Bi2GaNbO7 and ytterbium orthoniobate have band gaps of 2.75 and 4.9 eV, respectively. The conduction band of Ba3LaNb3O12 lies around 4.07 eV above its valence band. The band gap of NbRuB is 0 eV, as it is metallic. $E_g$(Nb2Sn2O7) = 2.3 eV. NaYbO2 is a wide-gap material. Its band gap is 4.5 eV. NaLiZnS2 has a band gap of 3.41 eV. For elemental sodium (Na), the band gap is zero. The conduction band of Na6ZnS4 lies 3.47 eV above its valence band. Na2In2GeSe6 is characterized by a band gap of 2.47 eV.